composition, source, static permittivity
"TiO2 (P42/mnm, along a, 1.6 K)", experimental, 111
"ErMn2O5 (Pbam, orthorhombic RMn2O5 type)", experimental, 20
"BaF2 (Fm-3m, 300 K)", experimental, 7.359
"LiNbO3 (R3c, ferroelectric, single domain, in the basal plane)", experimental, 45
Sr5Ta2Nb2O15 (P-3m1), experimental, 34.3
"CaTa4O11 (P6322, along c)", experimental, 52.3
"Eu2Ti2O7 (P21, ceramic, monoclinic perovskite-like layered (La2Ti2O7 type), 300 K)", experimental, 42
"SrTiO3 (Pm-3m, at room temperature, by microwave cavity resonance, on a single crystal)", experimental, 316.3
"Cr2FeS4 (Fd-3m, powder, 5 K)", experimental, 21.4
Li2ZnTi3O8 (P4332), experimental, 26.8
"Ca4PrB3O10 (Cm, along c)", experimental, 10.1
ScN (Fm-3m), experimental, 29.5
"NdVO4 (I41/amd, polycrystal, 96% dense)", experimental, 12
"Sc0.17Al0.83N (P63mc, film, wurtzite, along c, 300 K)", experimental, 16.8
"Cu(BiO2)2 (P4/ncc, along c)", experimental, 30
"Li3VO4 (Pmn21, powder)", experimental, 6.65
"K0.95Na0.95Li0.1Nb2O6 (Pm, 300 K)", experimental, 500
"CaWO4 (I41/a, powder)", experimental, 10.7
"Ca4LaB3O10 (Cm, along a)", experimental, 9.87
"Be0.21Mg0.79O (Fm-3m, film)", experimental, 18
"Ba2TbNbCe0.018O6.04 (I4/m, 98% dense)", experimental, 39
"CaZrO3 (Pnma, orthorhombic perovskite)", experimental, 30
"ZrTiO4 (Pbcn, 293 K)", experimental, 46
"NiO (Fm-3m, 298 K)", experimental, 11.9